| Material | $E_g$ (eV) |
|---|---|
| Ba2ScTaO6 | 4.66 |
| RhTa | 0 |
| TaP | 0 |
| KBa2Ta3O10 | 3.5 |
| TaBe12 | 0 |
| Li3TaO4 | 4.65 |